Ba2InSbSe5 is known to have a band gap of 1.92 eV. The accepted value for the band gap of BaTaO2N is around 1.8 eV. BaGdCuSe3 is a semiconductor with a band gap of 1.96 eV. The band gap is 3.8 eV in BaS, against 3.5 eV in KBa2Ta3O10. BaFe1.79Se3 is characterized by a band gap of approximately 0.3 eV.